The valence and conduction bands of YBa2Cu3O6 are separated by approximately 1.7 eV. Ba3LaNb3O12 ($E_g$ = 4.07 eV) is a wide-gap material. Na2Ba6Si46 is a metal ($E_g$ = 0 eV). For Ba3N, the band gap is zero.